CuFe2Ge2
Band gap: 0 eV

Cu2GeS1.8Se1.2
Band gap: 1.43 eV

CsLaGeS4
Band gap: 3.6 eV

PtGe2
Band gap: 0 eV